Task: give the experimental result for C5H4O4N2 (P21, 293 K).
Answer: unit cell 10.7 Å³ per atom

Q: What unit cell has been measured for ZrB2 (P6/mmm, ceramic, AlB2-type hexagonal (C32))?
A: a = 3.17 Å, c = 3.53 Å.

Task: give the experimental result for Mn2H8S3N2O12 (P213, 295 K).
Answer: unit cell a = 10.19 Å, 9.8 Å³ per atom

Q: What unit cell has been measured for NaCoH2C3O7 (P21/c, 293 K)?
A: 11.3 Å³ per atom.

Q: What unit cell has been measured for Pr6S4BrN3 (Pnma)?
A: a = 11.45 Å, b = 4.04 Å, c = 27.29 Å, 22.6 Å³ per atom.

Task: give the experimental result for ZnSnN2 (Pna21, film).
Answer: unit cell a = 5.95 Å

Task: give the experimental result for GaCuCl4 (P-42c, 288 K).
Answer: unit cell a = 5.41 Å, c = 10.2 Å, 24.9 Å³ per atom

Q: What unit cell has been measured for NaSrFeF6 (P212121)?
A: a = 5.41 Å, b = 9.31 Å, c = 10.38 Å, 14.5 Å³ per atom.